What is the bandgap of Tl₅Te₃? It has none, as it is a metal. How wide is the bandgap in Cd0.277Hg0.723Te? It's 0.2 eV.